Forbidden gap
- Na2Te3Mo3O16: 2.95 eV
- SnMo6S8: 0 eV
- Li2CuMo2O8: 1.54 eV
- SnMo6Se8: 0 eV
- Mo6I2S6: 0 eV
- Mo: 0 eV